Reported measurements

Ba0.78K0.22Fe2As2 (Fmmm, 1.7 K) by measurement -> unit cell a = 5.571 Å, b = 5.546 Å, c = 13.08 Å
Ni17S18 (P3121) by measurement -> unit cell a = 10.29 Å, c = 15.993 Å, 13.97 Å³ per atom
NaFeAs (P4/nmm, powder, tetragonal) by measurement -> unit cell a = 3.949 Å, c = 7.04 Å
AlBr3 (P21/c, 293 K) by measurement -> unit cell 34.16 Å³ per atom
NdZn5 (P6/mmm) by measurement -> unit cell a = 5.404 Å, c = 4.243 Å, 17.88 Å³ per atom
Rb4Mo21Se24 (R-3, 293 K) by measurement -> unit cell a = 9.508 Å, c = 87.797 Å, 23.38 Å³ per atom
VFe0.90Sb (F-43m, 300 K) by measurement -> unit cell a = 5.826 Å
Ho2Te5O13 (P-1) by measurement -> unit cell 15.31 Å³ per atom
Ge0.6Sn0.4Sb6Te10 (R-3m) by measurement -> unit cell a = 4.285 Å, c = 102.26 Å
Pb5S2I6 (C2/m) by measurement -> unit cell 35.26 Å³ per atom
SrHg (Pm-3m) by measurement -> unit cell a = 3.955 Å, 30.93 Å³ per atom
TaCu3Se4 (P-43m, powder) by measurement -> unit cell a = 5.662 Å
Ni0.25TiS2 (P-3m1, 2a x 2a ordered insertion compound of 1T-TiS2) by measurement -> unit cell c = 5.678 Å
Na2WO4 (Fd-3m, 298 K) by measurement -> unit cell a = 9.13 Å, 13.59 Å³ per atom
NaAsH4O5 (P21/m) by measurement -> unit cell 10.66 Å³ per atom
CHON2 (P41212, 102 K) by measurement -> unit cell a = 6.841 Å, c = 18.82 Å, 11.01 Å³ per atom
Mg2SiO4 (Pnma, 296 K) by measurement -> unit cell a = 10.194 Å
Yb3Pt4 (R-3) by measurement -> unit cell a = 12.888 Å, c = 5.629 Å, 19.28 Å³ per atom
Ba2LaRuO6 (P-1) by measurement -> unit cell 15.59 Å³ per atom
C14H14Cl2N2O4Pt (C2/c, 150 K) by measurement -> unit cell 10.99 Å³ per atom
MnPH15C3NCl3O3 (P21, 290 K) by measurement -> unit cell 10.66 Å³ per atom
Cu2Zn0.7Fe0.3SnS4 (I-42m) by measurement -> unit cell a = 5.425 Å, c = 10.868 Å
Fe3C (Pnma, powder, cementite, ferromagnetic, Pnma setting, 300 K) by measurement -> unit cell a = 5.088 Å, b = 6.751 Å, c = 4.52 Å
UGe3 (Pm-3m) by measurement -> unit cell a = 4.206 Å
Sr1.9La0.1FeSbO6 (C2/m, 300 K) by measurement -> unit cell c = 5.621 Å
Au (Fm-3m) by measurement -> unit cell a = 4.073 Å, 16.89 Å³ per atom
H6C3Se2SO3F3 (P-1, 173 K) by measurement -> unit cell 12.73 Å³ per atom
La2ZnIrO6 (P21/c, powder) by measurement -> unit cell a = 5.59 Å, b = 5.698 Å
NbRhGa (P63/mmc, powder) by measurement -> unit cell a = 4.442 Å, c = 5.306 Å
SnPd3 (P4/mmm) by measurement -> unit cell a = 4.07 Å, c = 3.72 Å, 15.41 Å³ per atom
H7C4NO (P21/c, 294 K) by measurement -> unit cell 9.66 Å³ per atom
TaAgN2 (R-3m, powder) by measurement -> unit cell a = 3.141 Å, c = 18.81 Å